Some typical values of the band gap are 0.89 eV for Cu0.55Ag0.4InTe2 and 0.99 eV for AgIn5Te8 (alloy).